CsCu₅S₃ exhibits an energy gap of around 1.41 eV. For Ba(CuSe)₂, the energy gap is around 1.63 eV. For NaZrCuSe₃, the energy gap is 1.0 eV. Sr₂CuO₃ has a 1.5 eV energy gap.